The forbidden gap of Tb is 0 eV, as it is metallic. What is the forbidden gap of Ba₂TbBiO₆? It is around 0.92 eV. TbMo₆Se₈ has a forbidden gap of 0 eV. It is a metal. The forbidden gap of TbCrO₃ is 3.27 eV. TbCo₉Si₄ is metallic, so its forbidden gap is 0 eV. TbB₁₂ is metallic, so its forbidden gap is 0 eV. $E_g$(TbO₂) = 2.0 eV. Take the forbidden gap of PbTa₄O₁₁ to be 3.8 eV. (TaSe₄)₂I's forbidden gap is approximately 0.26 eV. LiTa₃(Bi₂O₇)₂ is characterized by a forbidden gap of 3.5 eV.